Pb₄(BO₃)₂SO₄'s band gap is approximately 3.65 eV. E_g(B₆Si) = 0.5 eV. CeB₂Rh₂C is a metallic conductor, and has no band gap. LaRh₃B is metallic, so its band gap is 0 eV. CeRu₃B₂ is a metal, with no band gap. Au0.5Pt0.5 has no band gap: it is a metal. The band gap in Cs₂Au₂I₆ amounts to around 1.31 eV. The band gap of Ta₃Au is 0 eV, as it is metallic. CsAu(IO₃)₄ has a band gap of 2.6 eV. Another example is Ag₃AuSe₂, with a band gap of 0.9 eV.